La3Se4 is a metal ($E_g$ = 0 eV).

The conduction band of LaOBiS2 lies 1.0 eV above its valence band.